- EuO (Fm-3m, film, 3 nm): Ferromagnetic Curie temperature of a 3 nm thick EuO film, lowered from the bulk's 69 K: value (experimental) 58 K
- MgB2 (P6/mmm, powder): Superconducting transition temperature of MgB2 with a nominal 3% of the Mg replaced by Ni (less than 3% actually enters the lattice), down from 38.2 K for the undoped sample: value (experimental) 37.8 K
- CuGeO3 (Pmma): Néel temperature of the antiferromagnetic order induced in CuGeO3 by replacing 4.7% of the Cu (not Ge) with Zn: value (experimental) 4.3 K
- La2Co2Se2O3 (I4/mmm): Néel temperature of La2Co2O3Se2, below which the Co spins order antiferromagnetically: value (experimental) 220 K
- Mn3Ge (Pm-3m): Curie temperature of the ferromagnetic order reported for bulk cubic L1₂ (Cu3Au-type) Mn3Ge made at high pressure: value (experimental) 400 K
- CeTe2 (P4/nmm): Néel temperature (long-range antiferromagnetic order) of CeTe2-x with Te vacancies, x = 0.15-0.18; the temperature itself, not a shift: value (experimental) 4.3 K
- CrSb (P63/mmc): Néel temperature, from the calorimetric peak, of the A-type antiferromagnetic (altermagnetic) order: Cr spins along c, parallel within each Cr plane and alternating from plane to plane: value (experimental) 680 K
- BaTiO3 (P4mm): Ferroelectric Curie temperature (tetragonal to cubic) of BaTiO3 with 32% of Ba replaced by Sr: value (experimental) 304 K
- Ta7Fe6 (R-3m): Néel temperature (approximate) of the Ta-Fe mu phase, below which it is antiferromagnetic: value (experimental) 336 K
- V2ZnO4 (Fd-3m, polycrystal): Spin-glass freezing temperature (no long-range magnetic order) of the spinel with 70% of the Zn replaced by Li, Li0.7Zn0.3V2O4, from the ac susceptibility peak: value (experimental) 13.8 K
- PtSe2 (P-3m1, film, 1 layer): Ferromagnetic Curie temperature of a monolayer of the V-rich alloy V0.65Pt0.35Se2 (65% of the Pt sites hold V), estimated from the inflection of the V XMCD signal against temperature in 9 T: value (experimental) 25 K
- BaRuO3 (Pm-3m, powder): Ferromagnetic Curie temperature of cubic BaRuO3 at ambient pressure, the starting point of the pressure series: value (experimental) 60 K
- EuS (Fm-3m, film): Ferromagnetic Curie temperature of a 203-monolayer EuS(111) layer strained biaxially in its plane (a trigonal distortion along [111], not a uniaxial stress), about 3 K below the 16.6 K of unstrained bulk EuS. The strain was not measured: the authors estimate 0.3% in-plane compression, and only tentatively ascribe the drop to the trigonal distortion: value (experimental) 13.6 K
- In (I4/mmm, polycrystal): superconducting transition temperature of In with 12.010 at.% Sn (pure In: 3.40 K): value (experimental) 5.365 K
- Pr(MnSi)2 (I4/mmm): Néel temperature (paramagnetic to antiferromagnetic order of the Mn sublattice on cooling) of PrMn2SiGe, with half of the Si replaced by Ge (x = 0.5); up from 365 K in PrMn2Si2: value (experimental) 395 K
- BaCo2As2 (I4/mmm): Upper limit on any magnetic ordering temperature, not a transition: the crystal stays paramagnetic, with no static ferromagnetic or antiferromagnetic order of the Co spins (no magnetic broadening of the 75As NMR lines) down to this lowest measured temperature: value (experimental) 1.6 K
- TlI (Pm-3m, nanostructure): Temperature at which orthorhombic (Cmcm) TlI begins to transform to the cubic CsCl type on heating at ambient pressure, in 8.4 nm nanocrystals (phases coexist up to 493 K; reported as similar to bulk); Cmcm is the stable form below it: value (experimental) 443 K
- Zn(CrS2)2 (Fd-3m, powder): Neel temperature of ZnCr2S4, below which the paramagnet orders as a helical antiferromagnet of ferromagnetic (001) Cr planes: value (experimental) 15 K
- EuGa4 (I4/mmm): Néel temperature (antiferromagnetic order of Eu) with 33% of the Ga in EuGa4 replaced by Al: value (experimental) 15.4 K
- MnCo2Si (Fm-3m, polycrystal): Ferromagnetic Curie temperature of undoped Co2MnSi, the reference for a series with Ir replacing Co: value (experimental) 1008 K
- CrB2 (P6/mmm): Antiferromagnetic Neel temperature of CrB2 grown from stoichiometric feed (nominal B/Cr = 2.00, end of ingot, residual resistivity ratio 28.3), a reference for crystals grown boron-poor or boron-rich; actual defect content not measured: value (experimental) 88.6 K
- KTaO3 (Pm-3m, film, 9.3 nm): Ferroelectric Curie temperature (out-of-plane polarisation, point group 4mm) of a KTaO3 (001) film under 2.1% compressive biaxial in-plane strain; unstrained KTaO3 does not order: value (experimental) 475 K
- Ca(FeAs)2 (I4/mmm): Onset temperature of the coupled antiferromagnetic and orthorhombic transition in CaFe2As2 with 2.6% of the Fe replaced by Co, under biaxial compression of the basal (001) plane (not the (110) plane) from bonding to glass; up from about 70 K in the free crystal: value (experimental) 125 K
- Te2Mo (P21/m): Temperature of the first-order stacking transition from monoclinic 1T' (stable above) to orthorhombic Td (stable below) on cooling, in MoTe2 with 50% of the Mo replaced by W (249 K without W): value (experimental) 424 K
- Fe3Ge (P63/mmc): Approximate ferromagnetic Curie temperature of hexagonal (Fe1-xNix)3Ge, which stays about constant as Ni replaces Fe across the hexagonal range (x up to 0.05): value (experimental) 600 K
- Nb3CrS6 (P6322, powder): Temperature below which the unit-cell volume of CrNb3S6 stays almost constant in zero field (Invar-like behaviour, ascribed to magnetostriction offsetting thermal expansion); below the helimagnetic transition at 130 K, a and c change in opposite senses and the volume remains almost constant down to the lowest measured 93 K: value (experimental) 170 K
- FeSe (Cmme): Neel temperature of the pressure-induced stripe antiferromagnetic order at 2.58 GPa, taken as the midpoint of the magnetic volume fraction on warming: value (experimental) 44.6 K
- MnAs (Pnma, film): Temperature of the second-order structural transition from orthorhombic (Pnma) to hexagonal paramagnetic MnAs in a film under in-plane tensile thermal-mismatch strain (unequal along the two axes) in the Pnma (001) plane. Unstrained bulk transforms at 398 K, so tension lowers the transition: value (experimental) 372.2 K
- KCr3O8 (C2/m, powder): Néel temperature of KCr3O8: the Cr spins order antiferromagnetically below this temperature (uncertainty ±4 K) and are paramagnetic above it: value (experimental) 125 K
- GdNi5 (P6/mmm): Curie temperature (ferrimagnetic order, dominated by the ferromagnetic Gd sublattice) of unsubstituted GdNi5, with no Co: value (experimental) 32 K
- CrBO3 (R-3c): Antiferromagnetic ordering temperature of CrBO3 with no Fe, the unchanged end of the calcite-type Cr1-yFeyBO3 series (y = 0): value (experimental) 11 K
- NiCO3 (R-3c, powder): Neel temperature (approximate), below which paramagnetic NiCO3 orders as an antiferromagnet with weak ferromagnetism: value (experimental) 25 K